Forbidden gap
- LaBrC: 0 eV
- HoNi2B2C: 0 eV
- C22H14 (P-1): 1.78 eV
- Cr3C2: 0 eV
- Al4SiC4: 2.5 eV
- C8H6Cl2N2: 3.8 eV